The forbidden gap is 4.88 eV for (Al0.11Ga0.89)2O3, 3.38 eV for Ag2MoO4, 0 eV for Zr4Pd2O, 3.14 eV for NaNO2, 1.1 eV for LaMnO3 and 4.5 eV for CsIO2F2.